Cs2AgSbBr6 has a gap of approximately 1.64 eV. For InSb2S4Cl, $E_g$ = 1.8 eV. The conduction band of CuPb13Sb7S24 lies approximately 1.44 eV above its valence band. SbSn is a metal ($E_g$ = 0 eV).